La₃Se₄Cl is a semiconductor. Its bandgap is 1.75 eV.

LaRh₅ is metallic, so its bandgap is 0 eV.

For LaRhO₃, $E_g$ = 1.6 eV.

What is the bandgap of Ir₃La₇? It has none, as it is a metal.